What is the bandgap of cobalt(II) chromite? It is around 2.5 eV. Mercury thiochromite is known to have a bandgap of 1.4 eV. LuCo2 is metallic, so its bandgap is 0 eV. The bandgap of YCoC is 0 eV, as it is metallic. What is the bandgap of PdCoO2? It has none, as it is a metal. For PtCo, the bandgap is zero. CoSn3 is metallic, so its bandgap is 0 eV. The bandgap of Co2Sc is 0 eV, as it is metallic. FeCo is metallic, so its bandgap is 0 eV. Copper cobaltite is a semiconductor. Its bandgap is about 1.38 eV.